compound	value (measured) [% of cation sites]
PbSe (Fm-3m): Highest Ge content dissolved on the Pb site of rocksalt PbSe in samples made at 630 °C and quenched to room temperature, in % of cation sites	40